| Crystal | Band gap (eV) |
|---|---|
| PbGa4S7 | 3.08 |
| Ga0.999Eu0.001N | 3.39 |